The bandgap is 1.78 eV for C22H14 (P-1) and 0 eV for Zr3Al3C5.